Table 2. Band gap of some solids
Material	E_g (eV)
CuPb13Sb7S24	1.44
Na6CdS4	2.92
SnS1.2Se0.8	1.71
vanadium tetrasulfide	1.0
boron monosulfide (BS)	3.1
Rb3Cu8S6	0
Cu2SrGeS4	2.8
europium sulphide	1.65
Ag2CdGeS4	2.32
CsInSn2S6	2.47